Table 3. Gap of some solids
Material	$E_g$ (eV)
caesium nickel chloride	3.51
CsPbBr1.2Cl1.8	2.65
CsCe2CuSe4	1.55
Cs(SbS2)2	2.05
Cs2Au2I6	1.31
cesium molybdenyl iodate	3.1